For NbPRh, the bandgap is zero.

Nb₃Si is metallic, so its bandgap is 0 eV.

Nb₃As is a metal (E_g = 0 eV).

The conduction band of CsNbWO₆ lies about 3.5 eV above its valence band.